For CaSnO3, the band gap is 4.4 eV.

Take the band gap of CaSe to be around 3.85 eV.

CaHg is a metal, with no band gap.

Ca3Ir4Ge4 is a metallic conductor, and has no band gap.

For Ca2MgSi2O7, Eg = 7.0 eV.

CaCe2S4 possesses a band gap of 2.15 eV.